Mo3P has a forbidden gap of 0 eV. It is a metal. ScP exhibits a forbidden gap of around 1.1 eV. Ni2P is a metal (E_g = 0 eV). With a forbidden gap of approximately 1.3 eV, SrP2 is a semiconductor. For NbP, the forbidden gap is zero. The conduction band of Cu6PS5Cl lies about 2.22 eV above its valence band. The valence and conduction bands of BiPO4 (P21/c) are separated by about 3.85 eV. BP is a semiconductor with a forbidden gap of 2.0 eV. CeORuP is a metallic conductor, and has no forbidden gap. Another example is MgSiP2, with a forbidden gap of approximately 2.03 eV.